formula	Debye temperature (measured) [K]
TiB1.97 (P6/mmm, elastic)	1217
Ti3Al0.5Ga0.5 (P63/mmc, calorimetric)	465
LaPd2Ge2 (I4/mmm, ThCr2Si2-type tetragonal, calorimetric)	283
Re7Hf3 (P63/mmc, hexagonal C14 Laves phase, calorimetric)	287
Li3N (P6/mmm, alpha, hexagonal, calorimetric)	670
CoSbS (Pbca, orthorhombic Pbca, calorimetric)	426
Ce2Rh3Si5 (Ibam, orthorhombic U2Co3Si5-type, calorimetric)	375
TaReSi (Ima2, ceramic, orthorhombic TiFeSi type, calorimetric)	338
Ba0.35K0.65SbO3 (Pm-3m, calorimetric)	535
Co6W6C (Fd-3m, calorimetric)	402
LaBaNiO4 (I4/mmm, ceramic, tetragonal K2NiF4 type, calorimetric)	327
LuInCu4 (F-43m, calorimetric)	305